According to lab measurements, Cs2AgSbCl6 (Fm-3m, 213 K) has a unit cell of a = 10.664 Å. In the laboratory, CuPH6NO5 (Pmn21) shows a unit cell of a = 5.683 Å, b = 8.686 Å, c = 4.755 Å, 8.38 Å³ per atom. According to lab measurements, LuTiGe (P4/nmm, powder) has a unit cell of a = 3.973 Å, c = 7.423 Å. According to lab measurements, C7H5N (Pc, 135 K) has a unit cell of 10.72 Å³ per atom. According to lab measurements, ErAgGa (Imma) has a unit cell of a = 4.496 Å, b = 6.981 Å, c = 7.776 Å. According to lab measurements, C4H2Br3 (C2/c, 103 K) has a unit cell of 17.36 Å³ per atom. According to lab measurements, C8H10FeO12 (P-1, 298 K) has a unit cell of 9.52 Å³ per atom. In the laboratory, Ca3Al2Si3O12 (Ia-3d, 100 K) shows a unit cell of a = 11.606 Å, 9.77 Å³ per atom. According to lab measurements, EuAg4Sb2 (R-3m, 295 K) has a unit cell of a = 4.724 Å, c = 24.689 Å, 22.72 Å³ per atom. In the laboratory, Ba3AlF9 (Pnma) shows a unit cell of a = 10.063 Å, b = 5.567 Å, c = 14.88 Å, 16.03 Å³ per atom. In the laboratory, CrGaCo2 (Fm-3m) shows a unit cell of a = 5.805 Å, 12.23 Å³ per atom. In the laboratory, Pb2Fe1.1Mo0.9O6 (Fm-3m, 295 K) shows a unit cell of a = 7.961 Å. In the laboratory, TiSnO3 (R-3, powder) shows a unit cell of a = 5.075 Å. In the laboratory, Na2Co2B12O21 (C2/c, 295 K) shows a unit cell of 9.98 Å³ per atom. According to lab measurements, (TaSe4)2I (I422, high-temperature tetragonal chain structure) has a unit cell of a = 9.59 Å. In the laboratory, CsV4Se8ClO24 (I4, 100 K) shows a unit cell of a = 12.744 Å, c = 7.13 Å, 15.24 Å³ per atom. According to lab measurements, C7H5KO5S (P-1, 293 K) has a unit cell of 11.54 Å³ per atom. According to lab measurements, TbPtIn (P-62m) has a unit cell of a = 7.593 Å, c = 3.876 Å. According to lab measurements, Ag2MnGaF7 (Imma, powder) has a unit cell of a = 7.465 Å, b = 10.62 Å, c = 7.787 Å. According to lab measurements, InRh (Pm-3m) has a unit cell of a = 3.196 Å. In the laboratory, Nb6Hf (Im-3m) shows a unit cell of a = 3.349 Å. According to lab measurements, C4H6I (C2/c, 143 K) has a unit cell of 12.20 Å³ per atom. In the laboratory, K2NaZn2H5C4O14 (P21/c) shows a unit cell of 10.71 Å³ per atom. According to lab measurements, MnAgO4 (P21/c) has a unit cell of 13.90 Å³ per atom.